Sr₄V₂(Se₂O₇)₃ and PrCrO₃ have band gaps of 2.66 and 3.2 eV, respectively.

Bi₂YO₄Cl and ScCuCa0.03O2 have band gaps of 2.5 and 3.9 eV, respectively.